Te2V2O9's band gap is about 2.0 eV.

The band gap of Cs2TeBr6 is 2.2 eV.